Measured properties

formula & method & value [mole fraction x of S] \\
\hline
GaSe (P-6m2): Approximate largest sulfur fraction x at which GaSe(1-x)S(x) keeps the pure epsilon stacking of GaSe; with more sulfur, gamma stacking appears and is the only type from about x = 0.05 to 0.4 & experiment & 0.01 \\